Na8Pb2(Ge2S6)2
Bandgap: 2.43 eV

Na2GeSe3
Bandgap: 2.6 eV

NaLiZnS2
Bandgap: 3.41 eV

Na0.2K0.8AsSe2
Bandgap: 2.07 eV

Cs2NaInCl6
Bandgap: 4.9 eV

Na4MgGe2Se6
Bandgap: 2.53 eV